Laboratory data

BAs (F-43m, 300 K): approximate thermal conductivity at every pressure from 0 to 30 GPa, at room temperature: no change with pressure was seen by measurement -> value 1000 W/(m K)
Mg2SiO4 (Fd-3m, polycrystal, 295 K): Lattice thermal conductivity of nominally dry iron-bearing ringwoodite compressed to 20 GPa, at room temperature (the value at that pressure, not a change) by measurement -> value 9.54 W/(m K)